Li3Sb (hexagonal) (Eg = 1.0 eV) is a semiconductor. LiInO2 has a 4.0 eV band gap. The conduction band of Li2La2Ti3O10 lies approximately 3.64 eV above its valence band. LiLaSiS4 is a wide-gap material. Its band gap is 3.71 eV. The band gap of LiNiO2 is 0.4 eV. Li2O (Eg = 8.0 eV) is an insulator.